| Material | Bandgap (eV) |
|---|---|
| LiNb0.94Ta0.06O3 | 3.87 |
| BaTa2V2O11 | 2.36 |
| Y2Ta2O5N2 | 2.2 |
| Sr2Ta2O7 | 4.6 |